## TePb (Fm-3m, powder): Bowing parameter b of the room-temperature direct band gap of PbTe1-xSex over x = 0 to 1, in Eg = (1-x)Eg(PbTe) + xEg(PbSe) - b x(1-x) (negative: the gap lies above the straight line between PbTe and PbSe); uncertainty 0.011 eV
Experimental results
value: -0.052 eV

## LiAlO2 (P41212, powder, 1475 K): Li vacancy migration barrier in gamma-LiAlO2: 0.72(5) eV for a Li ion to jump into an adjacent Li vacancy along the lowest, strongly curved path. It is the height of the one-particle potential above the Li site, from neutron diffraction at 1475 K, and excludes the energy of forming the vacancy
Experimental results
value: 0.72 eV

## V (Im-3m): Trace (A + 2B) of the elastic force-dipole tensor of one interstitial hydrogen atom on a tetrahedral site in bulk bcc vanadium (uncertainty 0.4 eV); positive means hydrogen expands the lattice
Experimental results
value: 7.7 eV

## Al2GaN3 (P63mc, film): Effective thermal barrier for the metastable neutral Ge donor to capture an electron and return to the negative DX state in Al0.65Ga0.35N (positive = barrier height; fit with the prefactor fixed at 1e8)
Experimental results
value: 0.135 eV

## InP (F-43m): Average thermal activation energy of the deep Ru acceptor in Ru-doped InP, counted downward from the conduction band edge, from Arrhenius plots of current-voltage curves under electron injection (dilute Ru doping)
Experimental results
value: 0.44 eV

## SiO2 (P3121): Peak photon energy of the main sub-gap absorption band added to alpha-quartz by a neutral Al atom on a Si site ([AlO4]0 trapped-hole centre, dilute limit). It is a vertical optical transition of the dopant centre, not the band gap or a shift of it
Experimental results
value: 2.85 eV

## GaCuSe2 (I-42d): Optical bowing coefficient b of the lowest band gap of CuGa(Se1-xTex)2, defined by Eg(x) = (1-x)Eg(CuGaSe2) + x Eg(CuGaTe2) - b x(1-x); positive b means that replacing Se by Te puts the gap below the linear interpolation (measured by Avon et al. 1983)
Experimental results
value: 0.22 eV

## GaP (F-43m, film): Bowing parameter c of the indirect (X) band gap of GaP1-xSbx, fitted over the whole composition range; positive means the gap lies c·x(1-x) below the straight line between GaP and GaSb
Experimental results
value: 2.06 eV

## InSe (P-6m2, 10 K): Approximate photoluminescence peak energy at 10 K of excitons bound to vacancies made in InSe by Ar plasma (taken by the authors to be Se vacancies); it lies below the free-exciton peak at about 1.31 eV and grows with plasma exposure
Experimental results
value: 1.28 eV

## TeO2 (P41212): High-energy limit of the broad sub-gap optical absorption band (spanning 2.5 to 3.5 eV, just below the absorption edge) attributed to O vacancies in electron-irradiated paratellurite; a photon energy, not a shift of the band gap
Experimental results
value: 3.5 eV

## ZnTe (F-43m, film): Bowing parameter b of the direct band gap of ZnTe(1-x)S(x) across the composition range, in Eg(x) = (1-x)Eg(ZnTe) + x Eg(ZnS) - b x(1-x); positive b means the gap lies below the linear average
Experimental results
value: 3 eV

## TiC (Fm-3m): Activation energy of titanium self-diffusion in TiC0.67 to TiC0.97 at 2193-2488 K: formation plus migration energy of the defect that carries Ti, which may be a Ti vacancy bound to C vacancies rather than an isolated one
Experimental results
value: 7.578 eV